[measured] KLiSO4 (P63): elastic constant C66 = 14 GPa
[measured] Al2SiO4.58F1.42H0.58 (Pnma): elastic constant C66 = 110 GPa